Some typical values of the band gap are 0 eV for V3Ge, 0 eV for Ge5Ir3La2, 1.16 eV for GeSe and 3.7 eV for K3GeS3(OH)(H2O).